HgGaInS4
Band gap: 2.41 eV

CuCd2InSe4
Band gap: 1.05 eV